LaIr₂Si₂ is a metallic conductor, and has no energy gap.

The accepted value for the energy gap of Cd₄SiS₆ is about 2.75 eV.

ZnSiP₂ is known to have an energy gap of 2.1 eV.

The accepted value for the energy gap of K₂SiF₆ is about 9.6 eV.